For MgCu2O3, the band gap is approximately 1.0 eV. What is the band gap of ytterbium manganite? It is 1.35 eV. The band gap in Ba3Lu4O9 amounts to 5.64 eV. Na2Te3Mo3O16 (Eg = 2.95 eV) is a semiconductor.